AgCd2GaSe4 has a 1.7 eV band gap. YGa5Co has no band gap: it is a metal.